According to lab measurements, C3H10NBr (P21/m, 100 K) has a unit cell of 9.35 Å³ per atom.
In the laboratory, BaSr2In2O6 (I4/mmm) shows a unit cell of a = 4.124 Å, c = 20.823 Å.
According to lab measurements, TiCo (Pm-3m, powder) has a unit cell of a = 2.986 Å.
According to lab measurements, Ba6Ru2PtCl2O12 (P-3m1) has a unit cell of a = 5.805 Å, c = 15.006 Å, 19.04 Å³ per atom.
According to lab measurements, Ba2UCuO6 (I4/mmm) has a unit cell of a = 5.785 Å, c = 8.842 Å.
According to lab measurements, YbGa8Cu4 (I4/mmm, 296 K) has a unit cell of a = 8.653 Å, c = 15.465 Å, 14.84 Å³ per atom.
In the laboratory, CeCoSi (P4/nmm, tetragonal CeFeSi-type, 300 K) shows a unit cell of a = 4.057 Å, c = 6.987 Å.
In the laboratory, TbTl3 (Pm-3m) shows a unit cell of a = 4.679 Å, 25.61 Å³ per atom.